The band gap in Zn₂In₂O₅ amounts to 2.9 eV.

The band gap in Rb1.56Ni0.78Ti7.22O16 amounts to about 2.45 eV.

Tm(IO₃)₃ and Zn₃Ta₂O₈ have band gaps of 4.1 and 4.5 eV, respectively.